LuOs₃B₂ is a metal, with no bandgap.

Re₂B is a metal, with no bandgap.